compound, source, band gap [eV]
Sr3Sc2Cu2Se2O5 (I4/mmm), lab-measured, 2.9
HgI2 (P42/nmc), lab-measured, 2.1
"ZnSc2Se4 (Fd-3m, powder, band-to-band photoluminescence peak)", lab-measured, 1.3
"Ag2CrO4 (Pnma, powder, orthorhombic, UV-vis diffuse reflectance)", lab-measured, 1.7
"PuO2 (Fm-3m, film, optical absorption, 295 K)", lab-measured, 2.8
"SnSe2 (P-3m1, piezoreflectance and absorption)", lab-measured, 1.2
"Cu2PHO5 (Pnnm, powder)", lab-measured, 3.2
"Li4WO5 (P-1, powder, UV-Vis diffuse reflectance)", lab-measured, 4.1